Mn2SiS2Se2 (Pnma, olivine, orthorhombic, 300 K) was studied experimentally, and its unit cell equals a = 13 Å, b = 7.605 Å, c = 6.076 Å.
GeSe (Pnma, powder, 295 K) was studied experimentally, and its unit cell equals a = 10.842 Å, b = 3.839 Å, c = 4.395 Å.
Pr2TeO2 (I4/mmm) was studied experimentally, and its unit cell equals a = 4.056 Å, c = 12.858 Å, 21.16 Å³ per atom.
Eu2W3O12 (C2/c) was studied experimentally, and its unit cell equals 13.89 Å³ per atom.
YIrSi (Pnma, powder) was studied experimentally, and its unit cell equals a = 6.788 Å, b = 4.183 Å, c = 7.464 Å.
As measured, La (Fm-3m) is found to have a unit cell of a = 5.296 Å, 37.13 Å³ per atom.
Cu10Sn3 (P63/m) was studied experimentally, and its unit cell equals a = 7.33 Å, c = 7.864 Å.
DyFe4P12 (Im-3, powder) was studied experimentally, and its unit cell equals a = 7.789 Å.
Be2.91Li0.09Al1.94Fe0.06Na0.01Si6O18 (P6/mcc, 294 K) was studied experimentally, and its unit cell equals a = 9.212 Å, c = 9.195 Å.
Sr2FeGe2S6O (P-421m, 100 K) was studied experimentally, and its unit cell equals a = 9.418 Å, c = 6.147 Å.
TiS2 (P-3m1, powder) was studied experimentally, and its unit cell equals c = 5.708 Å.
YSF (P63/mmc, powder) was studied experimentally, and its unit cell equals a = 4.05 Å, c = 16.51 Å.